MgNb2O6 possesses a band gap of about 4.2 eV. NbN is a metal, with no band gap. Nb3Pt is a metal, with no band gap. BaNb2O6 is a wide-gap material whose band gap is about 3.77 eV. Nb2SnO6 is a semiconductor with a band gap of 2.3 eV. Bi2InNbO7 is a semiconductor whose band gap is 2.7 eV.